| compound | hole mobility [cm²/(V s)], experimental |
|---|---|
| SnSb4Te7 (P-3m1, polycrystal, 97% dense, 9.6e+20 carriers per cm³, Hall, 295 K) | 17 |
| Cu3SbSe3 (Pnma, polycrystal, Hall, 295 K) | 21 |